With a bandgap of around 0.68 eV, EuMn₂P₂ is a semiconductor.

For EuPt₄Ge₁₂, the bandgap is zero.

EuNi₂P₂ is a metal (Eg = 0 eV).

What is the bandgap of EuIr₂Si₂? It has none, as it is a metal.

EuV₂BiO₈ is a semiconductor with a bandgap of about 2.64 eV.

The bandgap of Lu₂EuSe₄ is around 1.7 eV.

Eu(MgBi)₂ exhibits a bandgap of 0.3 eV.

The bandgap of Eu₄O₄Se₃ (1.26 eV) is narrower than that of CsZnErTe₃ (2.12 eV).

Eg(EuErCuS₃) = 1.93 eV.